The bandgap in CdCr2Se4 amounts to about 1.3 eV. Sb1.97Cr0.03Te3 is a narrow-gap material with a bandgap of about 0.17 eV. The bandgap of Cr2B5 is 0 eV, as it is metallic. Cr2B is metallic, so its bandgap is 0 eV. CrCl3 is a semiconductor. Its bandgap is approximately 3.0 eV. CrSBr has a bandgap of around 1.5 eV. Cr3Ge is a metal, with no bandgap. The bandgap in CrSi2 amounts to 0.35 eV. Consider Sr2CrNbO6, which has a bandgap of 2.36 eV. For Cr2O3, E_g = 3.4 eV.